Table 9. Forbidden gap of some solids
Material	E_g (eV)
MgWO₄	4.06
Bi₄MoWO₁₂	2.59
WB	0
AgIn(WO₄)₂	3.12
Cs2WO1.3Cl4.7	1.35
WP₂	0